Li2CdSnSe4 is known to have a band gap of approximately 2.2 eV.

Consider lithium gallium nitride, which has a band gap of 4.15 eV.

Take the band gap of LiIn(IO3)4 to be about 4.27 eV.

LISe (LiInSe2) is a semiconductor. Its band gap is about 2.86 eV.

The conduction band of lithium zinc thiophosphate (LiZnPS4) lies 3.38 eV above its valence band.

Li4CdSn2S7 has a band gap of around 2.59 eV.

CoLa3 is metallic, so its band gap is 0 eV.

The valence and conduction bands of BaLa2Ti3O10 are separated by around 3.33 eV.

The band gap of lanthanum monogermanide (LaGe) is 0 eV, as it is metallic.

Lanthanum orthotellurate has a 4.3 eV band gap.